For PuPt3, the band gap is zero.

The band gap of PuPt2In7 is 0 eV, as it is metallic.

CePtAl3 is a metal, with no band gap.

For Mo3Pt, the band gap is zero.